Table 2. Band gap of some solids
Material	E_g (eV)
LaZn11	0
LaNi2Cu3	0